Measured properties

In the laboratory, SrAgAs (P63/mmc) shows a unit cell of a = 4.529 Å.
According to lab measurements, B2O3 (Cmc21, powder) has a unit cell of b = 4.611 Å.
According to lab measurements, C21H21ClO3Sn (R3, 293 K) has a unit cell of a = 16.094 Å, c = 6.717 Å, 10.69 Å³ per atom.
In the laboratory, C10H10CdCl4N2 (C2/c, 173 K) shows a unit cell of 11.73 Å³ per atom.
In the laboratory, InBrO (Pmmn) shows a unit cell of a = 3.611 Å.
According to lab measurements, Rb3SbS4 (Pnma) has a unit cell of a = 9.602 Å, b = 11.161 Å, c = 9.773 Å, 32.73 Å³ per atom.
According to lab measurements, Ce3Al2I2 (C2/m, 293 K) has a unit cell of 31.06 Å³ per atom.
In the laboratory, TmB2C2 (P4/mbm) shows a unit cell of a = 5.327 Å, c = 3.474 Å, 9.86 Å³ per atom.
In the laboratory, Sb0.9Bi0.1SI (Pnma, 300 K) shows a unit cell of a = 8.53 Å, b = 4.103 Å, c = 10.172 Å.
In the laboratory, K2RuN3Cl3O5 (P-1) shows a unit cell of 18.68 Å³ per atom.
According to lab measurements, UCu2Ge2 (I4/mmm, polycrystal) has a unit cell of a = 4.063 Å, c = 10.229 Å.
In the laboratory, GaCuCCl4O (P-1, 288 K) shows a unit cell of 24.42 Å³ per atom.
In the laboratory, C10H10Cl6N2Pd (P-1, 150 K) shows a unit cell of 13.83 Å³ per atom.
In the laboratory, Na15Pb4 (I-43d) shows a unit cell of a = 13.29 Å, 30.89 Å³ per atom.
According to lab measurements, Gd2InSbO7 (Fd-3m, powder, cubic pyrochlore, In/Sb disordered on B site, 300 K) has a unit cell of a = 10.485 Å.
According to lab measurements, Ca31Sn20 (I4/mcm) has a unit cell of a = 12.542 Å, c = 40 Å, 30.84 Å³ per atom.